For PtS, $E_g$ = 0.64 eV.

BaFe2S3 is a narrow-gap material whose energy gap is 0.16 eV.

The energy gap of CoS2 is 0 eV, as it is metallic.

How wide is the energy gap in LaS0.513Se0.487F? It's approximately 2.35 eV.

Another example is La0.92Bi1.08S3, with an energy gap of about 0.98 eV.

What is the energy gap of S? It is approximately 2.6 eV.

Cs4GeP4S12 exhibits an energy gap of about 3.1 eV.

SnS0.3Se0.7 has a 0.91 eV energy gap.

The valence and conduction bands of CdGa2S4 are separated by about 3.44 eV.

PdS2 possesses an energy gap of 0.7 eV.